Task: give the experimental result for SmScO3 (Pnma).
Answer: elastic constant C23 116.3 GPa